Take the bandgap of alane (AlH3) to be about 3.72 eV.

For CuAlGeSe4, the bandgap is around 2.25 eV.